The bandgap in Cu1.93Zn0.98Si1.03Se4 amounts to 2.22 eV. Li2ZnSiS4 is a wide-gap material whose bandgap is approximately 3.9 eV. Consider CuAgZnSnS4, which has a bandgap of about 1.4 eV. What is the bandgap of Ag5Zn8? It has none, as it is a metal.